Some typical values of the bandgap are 2.61 eV for Zn0.92Cd0.08Se, 2.29 eV for ZnIn₂S₄ (hexagonal), 2.2 eV for zinc germanium phosphide (ZnGeP₂), 0 eV for Cu₅Zn₈, 3.26 eV for Zn₃GaInS₆, 0 eV for AuZn, 2.78 eV for Zn0.24Ga0.76N0.76O0.24, 3.44 eV for dizinc titanate (Zn₂TiO₄), 2.12 eV for CsZnGdTe₃ and 1.51 eV for Cd0.9766Zn0.0234Te.